Table 6. Band gap of some solids
Material	E_g (eV)
gold	0
AlAu4	0